Experimental results

composition, source, value [degrees C]
"NaCl (Fm-3m): Critical (consolute) temperature of solid-state demixing of rock-salt Na1-xLixCl, at Li fraction x = 0.58, from optical study of thin sections; below it the solid solution separates into Na-rich and Li-rich phases", experimental, 271
"FeB (Pnma, nanostructure): Lower bound on the annealing temperature at which low-temperature alpha-FeB (a stacking-faulted, CrB-related form) converts to Pnma beta-FeB on heating; conversion occurs between 1050 and 1500 degrees C (a bracket from annealing, not an equilibrium transition temperature)", experimental, 1050
"BaTiO3 (R3m): Rhombohedral-to-orthorhombic ferroelectric transition temperature on heating of undoped BaTiO3, the reference for a series with Sn on the Ti site", experimental, -64
"BaTiO3 (R3m): Ferroelectric ordering (Curie) temperature, rhombohedral to cubic paraelectric in one dielectric anomaly, with 13% of Ti replaced by Sn; down from a Curie point of 130 C in undoped BaTiO3", experimental, 27